Band gap
- BaCd2P2: 1.46 eV
- Li3InP2: 1.99 eV